| Compound | Eg (eV) |
|---|---|
| CuGa0.3Al0.7O2 | 2.1 |
| CuAlCl4 | 4.39 |
| Al2O3 (sapphire) | 9.0 |
| AlMo3 | 0 |
| PdAuScAl | 0 |
| BaAl2O4 | 5.8 |
| BaAl2S4 | 4.1 |
| Al2Se3 | 3.1 |
| CuAlBr4 | 4.39 |
| LiSrAlF6 | 10.4 |